Values from experiment

## Cd2Os2O7 (Fd-3m, pyrochlore, 0 K): pressure at which the Neel temperature goes to zero
Measured results
value: 36 GPa

## ReO3 (Pm-3m, powder): Upper pressure limit of the tilted cubic Im-3 structure that Pm-3m ReO3 adopts when compressed beyond 0.5 GPa
Measured results
value: 13.2 GPa